Measured properties

In the laboratory, UAu2Si2 (I4/mmm, tetragonal ThCr2Si2 type, 30 K) shows a unit cell of a = 4.2 Å, c = 10.26 Å.
According to lab measurements, Bi2TeSe2 (R-3m) has a unit cell of a = 4.183 Å, c = 29.137 Å, 29.43 Å³ per atom.
In the laboratory, ZnH8C3N2O6 (Pna21, 110 K) shows a unit cell of a = 8.664 Å, b = 7.716 Å, c = 11.482 Å, 9.59 Å³ per atom.
According to lab measurements, NaHf2CuSe5 (Cmcm) has a unit cell of a = 3.782 Å, b = 13.566 Å, c = 16.207 Å, 23.10 Å³ per atom.
According to lab measurements, Sr3CdIrO6 (R-3c, powder) has a unit cell of c = 11.604 Å.
In the laboratory, C12H10ClI3N2Pb (P21/c, 293 K) shows a unit cell of 15.77 Å³ per atom.
According to lab measurements, La3Ni1.89Sn7 (Cmmm, 295 K) has a unit cell of a = 4.603 Å, b = 27.578 Å, c = 4.613 Å.
According to lab measurements, Bi4S2Te (R-3m) has a unit cell of a = 4.242 Å, c = 39.769 Å.
In the laboratory, C4H5N7O2 (P-1, 150 K) shows a unit cell of 9.96 Å³ per atom.
In the laboratory, FeTiO3 (R3c, powder) shows a unit cell of a = 5.123 Å, c = 13.76 Å.
According to lab measurements, NiSi (Pnma, powder) has a unit cell of a = 5.15 Å, b = 3.35 Å, c = 5.6 Å.
In the laboratory, Mg0.6Mn1.4SiO4 (Pnma) shows a unit cell of a = 10.524 Å, b = 6.179 Å, c = 4.839 Å.
In the laboratory, Ba6Fe25S27 (Pm-3m, 150 K) shows a unit cell of a = 10.206 Å, 18.33 Å³ per atom.
In the laboratory, ZnCr0.75Fe1.25O4 (Fd-3m, 295 K) shows a unit cell of a = 8.418 Å.
In the laboratory, Fe4Te3Se (P4/nmm) shows a unit cell of c = 6.156 Å.
According to lab measurements, BaYFeO4 (Pnma, 295 K) has a unit cell of a = 13.145 Å, b = 5.695 Å, c = 10.248 Å, 13.70 Å³ per atom.
According to lab measurements, ScAlPdAu (Fm-3m, 300 K) has a unit cell of a = 6.442 Å.
In the laboratory, Ba6BiB3S12 (P21/c, 293 K) shows a unit cell of 25.68 Å³ per atom.
According to lab measurements, CuH9C3NCl2O2 (P21/c, 273 K) has a unit cell of 11.07 Å³ per atom.
In the laboratory, EuIr2Si2 (I4/mmm, powder, 10 K) shows a unit cell of a = 4.066 Å, c = 10.022 Å.
According to lab measurements, C2H18CdN2O12S2 (P-1, 293 K) has a unit cell of a = 6.911 Å, b = 7.306 Å, c = 7.363 Å.
In the laboratory, Fe (Im-3m, 8 K) shows a unit cell of a = 2.86 Å, 11.70 Å³ per atom.
In the laboratory, LuRhIn (Pnma) shows a unit cell of a = 6.903 Å, b = 4.131 Å, c = 8.482 Å.
According to lab measurements, DyCo4Al (P6/mmm, 295 K) has a unit cell of a = 4.99 Å, c = 4.028 Å.
In the laboratory, CeNi5 (P6/mmm) shows a unit cell of a = 4.879 Å, c = 3.994 Å, 13.72 Å³ per atom.
In the laboratory, SiC (F-43m, powder, 3C cubic zincblende) shows a unit cell of a = 4.359 Å.
In the laboratory, C6H8F3NO2V (P-1, 93 K) shows a unit cell of 9.29 Å³ per atom.
According to lab measurements, NaMnPO4 (Pnma) has a unit cell of a = 9.088 Å, b = 6.904 Å, c = 5.113 Å, 11.46 Å³ per atom.
In the laboratory, Te2Ru (Pnnm) shows a unit cell of a = 5.292 Å, b = 6.404 Å, c = 4.012 Å, 22.66 Å³ per atom.
In the laboratory, Pd1.0125Mn0.975Te1.0125 (F-43m, 295 K) shows a unit cell of a = 6.269 Å.
According to lab measurements, MgO (Fm-3m, rocksalt) has a unit cell of a = 4.212 Å.
In the laboratory, In7H10C2Se12N3 (P21, 293 K) shows a unit cell of 21.49 Å³ per atom.